Experimental results

## YGa2 (P6/mmm, powder): Lattice constant a of the ambient AlB2-type phase under a hydrostatic pressure of 6.32 GPa, at the onset of the isostructural transition (4.19 A at zero pressure)
Experimental results
value: 4.13 A

## FeSe2 (Pnnm, 197 K): Lattice constant c (Pnnm) at 197 K under 3.68 GPa, the warm end of a cooling run at nearly constant pressure (3.5512 A at 116 K and 3.64 GPa; the change on cooling is within uncertainty)
Experimental results
value: 3.5501 A

## Pd (Fm-3m, 300 K): Cubic lattice constant a of fcc Pd compressed to 83.0 GPa at 300 K (quasi-hydrostatic, KCl medium)
Experimental results
value: 3.607 A

## Sr2CrReO6 (Fm-3m, film): Out-of-plane lattice constant c (double-perovskite cell) at nearly zero (001) biaxial strain, in-plane a = 7.806 A; reference film of a strain series
Experimental results
value: 7.86 A

## Co (P63/mmc, polycrystal, 295 K): Approximate distance from a V impurity out to which the magnetic moments of the surrounding Co atoms are disturbed (lowered, giving a net loss of moment), in polycrystalline Co with 5 at.% V at room temperature
Experimental results
value: 5 A

## Cr3Te4 (C2/m, powder, (I2/m setting, 5 K): Lattice constant c across the Cr layers (I2/m setting) in the magnetically ordered, mainly ferromagnetic state at 5 K, against 12.3092 A in the paramagnetic state at 350 K; thermal contraction is not subtracted
Experimental results
value: 12.235 A

## CaO (Fm-3m, powder, 295 K): Cd-O nearest-neighbour bond length in rock-salt CaO with 50% of the Ca replaced by Cd, at room temperature
Experimental results
value: 2.364 A

## C2H8N2 (P21/c, 293 K): Lattice constant b of the pressure-frozen P21/c polymorph of 1,2-diaminoethane (later named phase III, distinct from the ambient-pressure form) under 0.3 GPa at 293 K
Experimental results
value: 5.132 A